The band gap is 2.52 eV for Zn0.25Mn0.75Ga2Se4, 0.4 eV for Yb(MnSb)₂, 3.44 eV for CaMnGe₂O₆ and 2.6 eV for Mn0.55Zn0.45GeN2.